Table 8. Gap of some solids
Material	$E_g$ (eV)
BaIn2Se4	2.62
SnS1.25Se0.75	1.71
Rb2CdP2Se6	2.58
copper cadmium germanium selenide (Cu2CdGeSe4)	1.2